Laboratory data

By experiment, one obtains for Si3Bi4O12 (I-43d) a unit cell of a = 10.27 Å, 14.3 Å³ per atom.